KHfCuSe₃ possesses a bandgap of about 1.3 eV.

For KSb, the bandgap is approximately 0.9 eV.